Take the band gap of Gd2O3 to be around 5.3 eV.

Consider La2O2SO4, which has a band gap of 5.3 eV.

ScNbO4 is a wide-gap material. Its band gap is approximately 4.8 eV.

It takes 3.25 eV to lift an electron across the band gap of TeO3.

The band gap in Bi4Ti3O12 amounts to 3.1 eV.

For Hg2Ta2O7, the band gap is 1.8 eV.